Table 8. Bandgap of some solids
Material	$E_g$ (eV)
LiBiO₃	1.63
Li₂Ti₆O₁₃	3.52
Ti0.77Ge0.23O2	3.03
NaNO₂	3.14
Y₃Ga₅O₁₂	6.6
La₅Cu₆O₄S₇	2.0